Values from experiment

Researchers measured C3H2P2NCl4 (P21/c, 100 K) and found that its unit cell is 18.60 Å³ per atom.